Band gap
- CeYbS₃: 1.3 eV
- YbNi₂: 0 eV